| Crystal | $E_g$ (eV) |
|---|---|
| BaGa2Sb2 | 0.35 |
| AgSb0.3Bi2.7S5 | 0.6 |